| Crystal | Energy gap (eV) |
|---|---|
| Ca2BN2Cl | 3.99 |
| C8H6Cl2N2 | 3.8 |
| magnesium nitride | 2.8 |
| zinc germanium dinitride (ZnGeN2) | 3.3 |